The band-gap energy is 2.72 eV for Cs₂HgSn₃S₈, 0 eV for PrMo₆S₈, 1.38 eV for RuS1.96, 3.25 eV for C₁₄H₈S₂, 2.88 eV for Y₃GaS₆, 1.65 eV for germanium(II) sulfide, 1.7 eV for antimony sulfide (Sb₂S₃), 2.92 eV for Na₆CdS₄, 2.21 eV for Rb₃Ta₂AsS₁₁ and 2.32 eV for Cu₂EuGeS₄.